Another example is ZnCdSe₂, with a band gap of approximately 2.1 eV.

Bi₂Se₃ (Eg = 0.27 eV) is a narrow-gap material.

The accepted value for the band gap of Ga2Se0.3Te2.7 is around 1.15 eV.

Zn0.92Cd0.08Se has a 2.61 eV band gap.

CaSe is characterized by a band gap of 3.85 eV.

LiMo₆Se₈ is a metal, with no band gap.